| Compound | Forbidden gap (eV) |
|---|---|
| Zr2Ir | 0 |
| ZrIrSb | 1.9 |
| iridium diarsenide | 1.0 |
| barium iridium trioxide (BaIrO3) | 0.15 |
| Li2IrSi3 | 0 |
| IrSi3Th | 0 |